It takes 1.97 eV to lift an electron across the band gap of BaPd(IO3)4.

LaPd2Sb2 is a metal ($E_g$ = 0 eV).

The band gap in Pb2Pd(SeO3)2Cl2 amounts to around 1.96 eV.

The conduction band of PdSSe lies around 0.65 eV above its valence band.

GePdYb is metallic, so its band gap is 0 eV.

What is the band gap of Te2Pd? It has none, as it is a metal.